Table 6. Band-gap energy of some solids
Material	Eg (eV)
YPdBi	0.1
BiSeI	1.32
Ti4MnBi2	0
Bi0.5Y0.5VO4	2.7